Table 7. Energy gap of some solids
Material	E_g (eV)
Ti2In5	0
Cs2TiBr6	1.8
Ti2AlN	0
TlSbP2Se6	1.68
InTl	0
TlInS2	2.2
La3Tl	0
Tl0.8In0.8Sn0.2Se2	1.79
Tl2S	1.2
Tl5Te3	0